Another example is LiAg₃(RuO₃)₂, with a bandgap of about 0.1 eV. Li₃N has a bandgap of around 2.2 eV. LiBiO₃ is characterized by a bandgap of 1.63 eV. Cs₂LiYBr₆ is an insulator with a bandgap of 5.7 eV.